For LaFe4As12, the bandgap is zero. For YFe4P12, the bandgap is zero. How wide is the bandgap in UFe4P12? It's 0.05 eV. FeGa2.724Al0.276 is a narrow-gap material. Its bandgap is 0.42 eV.